formula, source, unit cell
"BaCrF5 (P212121, powder)", measured, b = 5.71 Å
Zr0.5Nb0.5N (Fm-3m), measured, a = 4.49 Å
"Mg3Si2H4O9 (P31m, 293 K)", measured, "a = 5.33 Å, c = 7.29 Å, 9.9 Å³ per atom"
SrHgAs2O7 (P-1), measured, "a = 5.8 Å, b = 7.25 Å, c = 7.52 Å"
"C12H14Cl2N2Pd (P-1, 100 K)", measured, 10.5 Å³ per atom
"ZnCu2SnS4 (I-4, 293 K)", measured, "a = 5.43 Å, c = 10.85 Å, 20.0 Å³ per atom"
"ThPd2B2C (I4/mmm, polycrystal)", measured, "a = 3.84 Å, c = 10.67 Å"
"Fe2TeSe (P4/nmm, 295 K)", measured, "a = 3.79 Å, c = 5.98 Å"